BaZrN2 has a 1.97 eV band gap. Zirconium triselenide (ZrSe3) possesses a band gap of about 1.1 eV. Zr5Si3 is a metallic conductor, and has no band gap. BaHf0.331Zr0.669S3 (Eg = 1.88 eV) is a semiconductor. Zirconium is a metal (Eg = 0 eV). The valence and conduction bands of zirconium diiodide are separated by 0.1 eV.